The forbidden gap of Tb4O4Se3 (1.38 eV) is narrower than that of Lu0.5Tb0.5VO4 (3.0 eV).

KTbSe4's forbidden gap is approximately 1.65 eV.

Eg(Tb4GaSbS9) = 2.44 eV.

TlTaS3 (Eg = 0.78 eV) is a semiconductor.

The forbidden gap of TaP is 0 eV, as it is metallic.

For Ta3Al, the forbidden gap is zero.

For Bi2InTaO7, Eg = 2.81 eV.

The conduction band of YTaN2O lies 2.1 eV above its valence band.

PRhTa has a forbidden gap of 0 eV. It is a metal.